The valence and conduction bands of CsCu5S3 are separated by 1.41 eV.

Cs2Tl2Cl6 is characterized by an energy gap of 2.5 eV.

How wide is the energy gap in Cs3Bi2Br4.44I4.56? It's about 2.13 eV.

Cs is metallic, so its energy gap is 0 eV.